Laboratory data

In5Cl9 (R-3c) was studied experimentally, and its unit cell equals a = 12.343 Å, c = 17.831 Å, 28.01 Å³ per atom.
Mg2FeH6 (Fm-3m, powder, cubic) was studied experimentally, and its unit cell equals a = 6.447 Å.
GdCuMo2O8 (Pbca) was studied experimentally, and its unit cell equals a = 9.779 Å, b = 14.646 Å, c = 10.2 Å, 15.22 Å³ per atom.
LiGa2Ru (Fm-3m) was studied experimentally, and its unit cell equals a = 6.077 Å, 14.03 Å³ per atom.
Ce11Ni4In9 (Cmmm, polycrystal) was studied experimentally, and its unit cell equals c = 3.78 Å.
Sc0.65Nb0.35Fe2 (P63/mmc, 300 K) was studied experimentally, and its unit cell equals a = 4.923 Å, c = 8.046 Å.
As measured, Be12Fe (I4/mmm) is found to have a unit cell of a = 7.25 Å.
As measured, UAg2W2O10 (P21/c) is found to have a unit cell of 13.54 Å³ per atom.